[experimental] NiGe (Pnma, film): Linear slope of the orthorhombic a lattice constant (Pnma) of NiSi1-xGex with Ge fraction x, from the X-ray fit a = 5.24 + 0.19x A between NiSi and NiGe. Positive means a grows with Ge content, so a shrinks by this amount per unit fraction of Ge in NiGe replaced by Si: value = 0.19 A per unit Ge fraction